As measured, Mo0.995Re0.005Se2 (P63/mmc, optical absorption) is found to have a smallest direct gap of 1.5 eV.
As measured, BN (P63/mmc, film, hexagonal (h-BN), photocurrent spectroscopy, 300 K) is found to have a smallest direct gap of 6.4 eV.
As measured, Ga2O3 (R-3c, film, alpha (corundum), UV-vis transmittance/reflectance) is found to have a smallest direct gap of 5.2 eV.
Li2ZrO3 (C2/c, powder, UV-vis diffuse reflectance) was studied experimentally, and its smallest direct gap equals 5.5 eV.
CeO2 (Fm-3m, nanostructure, diffuse reflectance) was studied experimentally, and its smallest direct gap equals 3.5 eV.
Sn0.95In0.05S (Pnma, film, optical absorption) was studied experimentally, and its smallest direct gap equals 1.2 eV.
FeSb2 (Pnnm, marcasite, optical conductivity) was studied experimentally, and its smallest direct gap equals 0.1 eV.
NdSF (P4/nmm, optical) was studied experimentally, and its smallest direct gap equals 2.7 eV.
As measured, AlAs (F-43m, at room temperature) is found to have a smallest direct gap of 3.0 eV.
Tl2TeS3 (Pnma, UV/Vis/NIR absorption) was studied experimentally, and its smallest direct gap equals 1.6 eV.
As measured, Al0.36Ga1.64O3 (R-3c, rhombohedral corundum alpha phase, Mueller matrix spectroscopic ellipsometry, along c, 300 K) is found to have a smallest direct gap of 5.9 eV.
As measured, NiMoO4 (C2/m, optical absorption, 295 K) is found to have a smallest direct gap of 3.0 eV.
As measured, Cd0.59Zn0.41O (Fm-3m, film, direct absorption edge corrected for Burstein-Moss shift and band renormalisation) is found to have a smallest direct gap of 2.7 eV.
As measured, CrAgSe2 (R3m, film, 100 nm, optical absorption edge) is found to have a smallest direct gap of 0.8 eV.
As measured, CdO (Fm-3m, film, optical absorption, 295 K) is found to have a smallest direct gap of 2.2 eV.
SrTiO3 (Pm-3m, perovskite, ellipsometry) was studied experimentally, and its smallest direct gap equals 3.8 eV.
As measured, Cu2S (P21/c, nanostructure, monoclinic low chalcocite, UV-visible reflectance) is found to have a smallest direct gap of 1.3 eV.
CuNb3O8 (P21/c, powder, optical absorption edge) was studied experimentally, and its smallest direct gap equals 1.4 eV.
As measured, ZnCu2SiS4 (Pmn21, electrolyte electroreflectance, along c) is found to have a smallest direct gap of 3.4 eV.
GaTe (P63/mmc, film, optical transmission) was studied experimentally, and its smallest direct gap equals 1.4 eV.
Ge0.15Sn0.85S (Pnma, nanostructure, diffuse reflectance) was studied experimentally, and its smallest direct gap equals 1.3 eV.
CuCrO2 (R-3m, powder, diffuse reflectance, 295 K) was studied experimentally, and its smallest direct gap equals 3.2 eV.
As measured, Ga1.7Fe0.3O3 (C2/m, film, optical transmission) is found to have a smallest direct gap of 4.6 eV.
Sb2Se3 (Pnma, film, photothermal deflection spectroscopy) was studied experimentally, and its smallest direct gap equals 1.2 eV.
As measured, TiFe2O5 (Cmcm, diffuse reflectance) is found to have a smallest direct gap of 2.2 eV.
ZnCu2SiS4 (Pmn21, electrolyte electroreflectance, in the basal plane) was studied experimentally, and its smallest direct gap equals 3.3 eV.
As measured, V2O5 (Pmmn, powder, diffuse reflectance) is found to have a smallest direct gap of 2.3 eV.